It takes 0.42 eV to lift an electron across the band gap of TlFeTe2. The conduction band of PbFe0.5Nb0.5O3 lies 2.67 eV above its valence band.